The band-gap energy is 1.6 eV for aluminum antimonide (AlSb) and 3.4 eV for Sb₄Br₂O₅.